Take the bandgap of Ge0.825Sn0.175 to be 0.38 eV.

SnS1.76Se0.24 has a bandgap of 1.95 eV.

What is the bandgap of KBa2SnS4Cl? It is approximately 2.3 eV.

ErMn6Sn6 is metallic, so its bandgap is 0 eV.

Sn (white) has a bandgap of 0 eV. It is a metal.

UPt2Sn is a metal, with no bandgap.

How wide is the bandgap in Cu1.95Zn1.1Sn0.96Se4? It's 1.01 eV.

The conduction band of CdSnSCl2 lies approximately 2.87 eV above its valence band.

For CsSnCl2.7Br0.3, the bandgap is about 2.71 eV.

K2CdSnS4's bandgap is 2.2 eV.